Ba2As1.25Sb0.75S5 exhibits an energy gap of approximately 1.82 eV. The energy gap of Cu2WS4 is around 2.1 eV.